The band gap of TlBiP₂Se₆ (1.23 eV) is narrower than that of Ga0.85In0.15Se (1.89 eV). RhSe₂'s band gap is approximately 0.6 eV. Consider Cu2ZnSnS0.92Se3.08, which has a band gap of around 1.19 eV. TlSbSe₂ possesses a band gap of approximately 0.82 eV. SnSe0.8Te0.2 exhibits a band gap of around 0.6 eV. Sn2SbS1.5Se0.5I3 possesses a band gap of about 1.55 eV. Consider SnSe0.67S0.3I0.03, which has a band gap of 0.97 eV. HfS0.8Se1.2 possesses a band gap of 1.54 eV. How wide is the band gap in SnS0.8Se1.2? It's about 1.53 eV.